Mo6S3Br6 is characterized by a band gap of 1.64 eV. ErMo6Se8 has no band gap: it is a metal. The band gap of MoRe is 0 eV, as it is metallic. For YMo6Se8, the band gap is zero. LiMo6Se8 is a metal, with no band gap. The band gap of GaMo3 is 0 eV, as it is metallic.